The bandgap is 3.5 eV for CsTaWO6, 0 eV for PRhTa, 0 eV for TaTe2 and 3.5 eV for LiTa3(Bi2O7)2.